Reported measurements

- Sr2LuRuO6 (P21/c, powder): unit cell (measured) a = 5.733 Å, b = 5.735 Å
- SmRu2PC (Cmcm): unit cell (measured) b = 10.947 Å
- AgNiO2 (P6322, powder, 2H delafossite, charge-ordered tripled cell, 300 K): unit cell (measured) a = 5.091 Å, c = 12.25 Å
- C5H6O5NCl (P-1, 291 K): unit cell (measured) 10.56 Å³ per atom
- CoIn2 (Fddd, 295 K): unit cell (measured) a = 5.3 Å, b = 9.405 Å, c = 17.858 Å
- Cu5Se4Cl2O12 (P21/c, 293 K): unit cell (measured) 14.88 Å³ per atom
- InN (P63mc, powder, wurtzite): unit cell (measured) a = 3.53 Å, c = 5.7 Å
- C14H8N2O6U (P-1, 293 K): unit cell (measured) 11.43 Å³ per atom
- Mg2Ni3As (Fd-3m): unit cell (measured) a = 6.891 Å
- Ta2ZnO6 (Pbcn): unit cell (measured) a = 4.702 Å, b = 17.094 Å, c = 5.07 Å, 11.32 Å³ per atom
- In0.97999Bi0.02001 (I4/mmm, 78 K): unit cell (measured) c = 4.976 Å
- Co(BO2)2 (C2/c): unit cell (measured) a = 9.346 Å, b = 5.62 Å, c = 4.433 Å
- MgSiAs2 (I-42d): unit cell (measured) a = 5.908 Å, c = 10.6 Å
- Zn1.925Ti0.85Ta0.15O4 (P4322): unit cell (measured) a = 6.023 Å, c = 8.424 Å
- CeAuCd (P-62m, powder): unit cell (measured) c = 4.107 Å
- Dy2CuTe2S2O14 (P-1, 100 K): unit cell (measured) 13.32 Å³ per atom
- Ni6W6C (Fd-3m, powder, 295 K): unit cell (measured) a = 10.896 Å
- C2H9N4O4P (Cc, 293 K): unit cell (measured) a = 6.698 Å, b = 6.834 Å, c = 16.344 Å
- Al2Ge2O7 (C2/c): unit cell (measured) a = 7.132 Å, b = 7.741 Å, c = 9.702 Å
- Fe1.89Ni0.99Pd0.12P (I-4, 295 K): unit cell (measured) a = 9.08 Å, c = 4.474 Å
- LiNiPO4 (Pnma, olivine, orthorhombic Pnma, Pnma setting): unit cell (measured) a = 10.02 Å
- YNi3.5Ga1.5 (P6/mmm): unit cell (measured) a = 4.984 Å, c = 4.046 Å
- CaB3H3O7 (P21/c): unit cell (measured) 8.75 Å³ per atom
- C20H17ClN2O4 (P1, 296 K): unit cell (measured) 10.29 Å³ per atom
- GaPO4 (C2221): unit cell (measured) a = 6.967 Å, b = 6.967 Å, c = 6.866 Å, 13.89 Å³ per atom
- SrAgF4 (I4/mcm, powder): unit cell (measured) c = 11.12 Å
- Rb3CrO8 (I-42m, powder): unit cell (measured) c = 7.827 Å
- Re0.72Fe0.28 (P63/mmc): unit cell (measured) a = 2.716 Å, c = 4.376 Å
- MnFe2Si (Fm-3m, polycrystal, 295 K): unit cell (measured) a = 5.67 Å
- CaPH5O6 (Cc, 325 K): unit cell (measured) 9.49 Å³ per atom
- FeSe0.7S0.3 (P4/nmm): unit cell (measured) a = 3.75 Å, c = 5.399 Å
- Sc2Cu2O5 (Pna21): unit cell (measured) a = 10.452 Å, b = 3.22 Å, c = 12.041 Å, 11.26 Å³ per atom